[measured] MnFe2Si (Fm-3m, powder): Largest share of Si replaced by Ge at which Fe2MnSi1-xGex stays single-phase cubic (D03) after high-temperature annealing; at 60% and 80% Ge it is a mixture of cubic D03 and hexagonal D019: value = 50 % of Si replaced by Ge